Rubidium fluoride is an insulator. Its band gap is 10.3 eV. It takes 7.52 eV to lift an electron across the band gap of BaAlBO3F2. The band gap is 10.59 eV in barium fluoride, against 10.4 eV in lithium strontium aluminum fluoride. The band gap of Be13Eu is 0 eV, as it is metallic. Europium(III) oxide (Eu2O3) is a wide-gap material with a band gap of about 4.3 eV.